ZnAs2 exhibits a band gap of around 0.92 eV.

Zn0.95Mg0.05O has a 3.26 eV band gap.

How wide is the band gap in Zn2In2S5? It's 2.62 eV.

YZn is a metallic conductor, and has no band gap.

Consider Zn0.9Ga0.1N0.1O0.9, which has a band gap of around 2.82 eV.

Cu2ZnSiS4 is a wide-gap material with a band gap of about 3.04 eV.

It takes approximately 3.6 eV to lift an electron across the band gap of Zn(OH)F.

The valence and conduction bands of Zn0.76Ga0.24N0.24O0.76 are separated by 2.83 eV.

The band gap in Zn0.1Cd0.9Te0.1S0.9 amounts to 2.16 eV.

ZnIn2S4 (hexagonal) ($E_g$ = 2.29 eV) is a semiconductor.